With a band gap of approximately 1.57 eV, BaCu2Ge0.3Sn0.7Se4 is a semiconductor.

It takes around 0.94 eV to lift an electron across the band gap of Cu₂CdSnSe₄.

The band gap in LiCu₃TiSe₄ amounts to 1.86 eV.

Cu₃Al₂ is metallic, so its band gap is 0 eV.

The accepted value for the band gap of CuBaSiTe₃ is around 1.65 eV.

The valence and conduction bands of CuGa0.25In0.75Se2 are separated by 1.13 eV.

SnCu₅ has no band gap: it is a metal.

CuSeO₃ is known to have a band gap of about 3.9 eV.

The band gap of CuPS₃ is 2.2 eV.

The conduction band of CuLa₃GeSe₇ lies approximately 2.0 eV above its valence band.